For KFe2As2, the band gap is zero. The valence and conduction bands of potassium trifluoronickelate (KNiF3) are separated by 6.2 eV.